Table 6. Band gap of some solids
Material	Eg (eV)
Li₄WO₅	4.0
LiRh	0
BiLi	0
LiMgP0.83V0.17O4	3.9
lithium oxide (Li₂O)	8.0
lithium metavanadate (LiVO₃)	3.1
Li0.95Zn0.05Ge1.95Ga0.05N3	3.81
Li0.5Ag0.5GaSe2	2.2
Li₂MnO₃	2.17
lithium magnesium germanate (Li₂MgGeO₄)	5.47